LaS1.86Se0.14's forbidden gap is 2.5 eV.

It takes about 0.73 eV to lift an electron across the forbidden gap of LaCd3P3.